Reported measurements

Experiment gives Ni0.5Pt0.5 (Fm-3m, for Pt) an ordered moment of 0.17 μB.

Experiment gives TbCu4Au (F-43m, powder, for Tb) an ordered moment of 8.9 μB.

Experiment gives NaMnP (P4/nmm, powder, for Mn, 15 K) an ordered moment of 3.63 μB.

Experiments find that MgMnGe (P4/nmm, give or take 0.1, if the moments lie in the basal plane, at 2 K, by neutron diffraction, for Mn) has an ordered moment of 3.3 μB.

Experiment gives TlCrO3 (Pnma, at 1.5 K, by neutron diffraction, on a polycrystal, for Cr) an ordered moment of 2.46 μB.

Experiment gives CoFe0.5Al0.5 (Pm-3m, film, 10 nm, for Fe, 300 K) an ordered moment of 2.68 μB.

Experiment gives NpPd3 (Pm-3m, give or take 0.1, below 45 K, by neutron diffraction, on a quenched sample, for Np) an ordered moment of 2 μB.

Experiments find that HoNi4B (P6/mmm, powder, for Ho, 1.6 K) has an ordered moment of 6.7 μB.

Experiments find that MnInPd2 (Fm-3m, by neutron diffraction, for Mn) has an ordered moment of 4.3 μB.

Experiment gives Ca3Ru2O7 (Cmc21, orthorhombic double-layered perovskite, AF-b phase, for Ru, 3.5 K) an ordered moment of 1.8 μB.

Experiment gives TbMgSn (I4/mmm, powder, for Tb, 2 K) an ordered moment of 8.28 μB.

Experiments find that KFeSe2 (C2/c, powder, for Fe) has an ordered moment of 3 μB.

Experiment gives HoFe11Mo (I4/mmm, for Fe, 6 K) an ordered moment of 2 μB.

Experiments find that Pr2NiIrO6 (P21/c, powder, monoclinic ordered double perovskite, for Ni, 1.5 K) has an ordered moment of 1.79 μB.

Experiments find that Nb0.997Fe2.003 (P63/mmc, for Fe, 4 K) has an ordered moment of 0.0439 μB.

Experiment gives FePd (Fm-3m, for Fe) an ordered moment of 2.85 μB.